Band gap
- YbVO4: 3.79 eV
- Li3TaO4: 4.65 eV
- YFeO3: 2.6 eV
- CrNbO4: 2.39 eV
- Nd2Hf2O7: 5.0 eV
- MgCu2O3: 1.0 eV
- C14H14N2O2: 2.5 eV
- GaTaO4: 4.61 eV
- FeOCl: 1.9 eV
- LaLuO3: 5.6 eV